The band gap is 3.25 eV for BaZnSnS4, 3.76 eV for Li2CdSiS4, 3.91 eV for Li6PS5I and 5.5 eV for BeS.